The band gap is 4.95 eV for SmNbO4, 0.7 eV for Sm2Te3, 2.2 eV for CsSmGeSe4, 2.2 eV for RbSmGeSe4, 4.74 eV for SmOCl and 5.0 eV for Sm2O3.